Forbidden gap
- TbMo6Se8: 0 eV
- Tc2Zr: 0 eV
- Cd3In2Te6: 1.16 eV
- CsTe2O6: 1.36 eV
- Cs2Cd3Te4: 2.45 eV
- GaSe0.32Te0.68: 1.77 eV